The band gap is 3.5 eV for CsMg0.25W1.75O6, 3.6 eV for Ca3WO6, 0 eV for As3W2 and 3.13 eV for NaBiMo1.5W0.5O8.